| Compound | $E_g$ (eV) |
|---|---|
| CuSe2Cl | 1.45 |
| tin diselenide | 1.0 |